UB4
Bandgap: 0 eV

CsB3O5
Bandgap: 7.42 eV

B4Ru4Sc
Bandgap: 0 eV

B (β-rhombohedral)
Bandgap: 1.56 eV

CeB2Rh2C
Bandgap: 0 eV

Nb3B2
Bandgap: 0 eV